YCuTe2 (E_g = 0.6 eV) is a semiconductor.

Ge2Y is a metallic conductor, and has no bandgap.

For Y2Ta2O5N2, E_g = 2.2 eV.

CoGeY has no bandgap: it is a metal.

How wide is the bandgap in Y4Ti(SeO)4? It's 0.32 eV.

What is the bandgap of YOs3B2? It has none, as it is a metal.

Pb3Y has a bandgap of 0 eV. It is a metal.

Rh2Y3 has no bandgap: it is a metal.

The bandgap of Y3GaS6 is 2.88 eV.

For RhY3, the bandgap is zero.